With a band gap of 5.75 eV, thorium oxide (ThO2) is an insulator.

ThPd2B2C is a metal, with no band gap.

The band gap in thorium nitride chloride (ThNCl) amounts to 3.79 eV.

Sn3Th has no band gap: it is a metal.

Trithorium tetraphosphide (Th3P4) ($E_g$ = 0.43 eV) is a narrow-gap material.

K3Cu3Th2S7's band gap is around 2.49 eV.

ThPt2 is metallic, so its band gap is 0 eV.

RhTh is a metal, with no band gap.

Germanium monotelluride (GeTe) is a semiconductor whose band gap is about 0.7 eV.

Rhodium ditelluride is a metallic conductor, and has no band gap.